RbGa7 (R-3m) by measurement -> unit cell a = 6.602 Å, c = 28.566 Å, 22.46 Å³ per atom
Er2Ge2O7 (P41212, powder) by measurement -> unit cell a = 6.788 Å
Ba5Re3NO18 (P63cm) by measurement -> unit cell a = 11.054 Å, c = 7.718 Å, 15.12 Å³ per atom
C8H8OS2 (P21, 300 K) by measurement -> unit cell 10.84 Å³ per atom
VNbSC (P63/mmc, 293 K) by measurement -> unit cell a = 3.234 Å, c = 11.214 Å
Ca0.9Sr0.1TiGeO5 (P21/c, 298 K) by measurement -> unit cell c = 7.158 Å
CdTe (F-43m) by measurement -> unit cell a = 6.481 Å
TmInAg2 (Fm-3m, powder) by measurement -> unit cell a = 6.867 Å
H5C4NO4 (Pnma, 150 K) by measurement -> unit cell a = 14.474 Å, b = 6.003 Å, c = 6.363 Å, 9.87 Å³ per atom
H5C6INCl (P212121, 90 K) by measurement -> unit cell a = 5.628 Å, b = 8.786 Å, c = 14.922 Å, 13.17 Å³ per atom
GdCoIn5 (P4/mmm) by measurement -> unit cell c = 7.469 Å
Ge2Sb2Te2Se3 (R-3m) by measurement -> unit cell a = 4.125 Å, c = 10.436 Å
Zr3V4Al2 (P63/mmc, 295 K) by measurement -> unit cell a = 5.286 Å, c = 8.662 Å
LiBa0.995Eu0.005H3 (Pm-3m) by measurement -> unit cell a = 4.023 Å
C3H6O4N3Cl (Cmc21, 293 K) by measurement -> unit cell a = 6.681 Å, b = 10.441 Å, c = 9.971 Å, 10.23 Å³ per atom
Nd4Sb3 (I-43d) by measurement -> unit cell a = 9.406 Å, 29.72 Å³ per atom
Er10Co3In10 (Pbam, powder) by measurement -> unit cell a = 25.329 Å, b = 23.931 Å, c = 3.551 Å
LuB2Ru (Pnma) by measurement -> unit cell a = 5.809 Å, b = 5.229 Å, c = 6.284 Å, 11.93 Å³ per atom
Na3VP3NO9 (P213, 298 K) by measurement -> unit cell a = 9.448 Å, 12.40 Å³ per atom
Li2MgPb (Fm-3m) by measurement -> unit cell a = 6.822 Å
KMnF4 (P21/c, powder, 291 K) by measurement -> unit cell b = 7.657 Å
H8C5SO3 (P-1, 293 K) by measurement -> unit cell 9.55 Å³ per atom
ZnH4C3N4O2 (Pbca, 190 K) by measurement -> unit cell a = 9.198 Å, b = 10.341 Å, c = 12.576 Å, 10.68 Å³ per atom
KOsF6 (R-3) by measurement -> unit cell a = 7.487 Å, c = 7.487 Å, 15.14 Å³ per atom